Pb₇S₂Br₁₀ exhibits a bandgap of approximately 2.0 eV. E_g(Cs3Bi2Br4.48Cl4.52) = 2.78 eV. CsPb₂Br₅ is a wide-gap material whose bandgap is 3.4 eV. Another example is GdBrH₂, with a bandgap of approximately 2.66 eV.